Measured properties

[experimental] CaCeC2O6F (C2/c): unit cell = 12.1 Å³ per atom
[experimental] Hg2P3Cl (C2/c): unit cell = c = 7.59 Å
[experimental] GdP5 (P21/m): unit cell = a = 4.93 Å, b = 9.45 Å, c = 5.37 Å
[experimental] LaSiBO5 (P3121): unit cell = a = 6.84 Å, c = 6.77 Å, 11.4 Å³ per atom
[experimental] LaTiO3 (Pnma, orthorhombic GdFeO3-type perovskite, Pnma setting, 298 K): unit cell = a = 5.61 Å, b = 7.92 Å, c = 5.62 Å
[experimental] BaBiO3 (C2/m): unit cell = 16.4 Å³ per atom
[experimental] FeHgSb2H18C6Se5N4 (P-1, 296 K): unit cell = 12.6 Å³ per atom
[experimental] Ni3Bi2Se2 (C2/m): unit cell = 19.4 Å³ per atom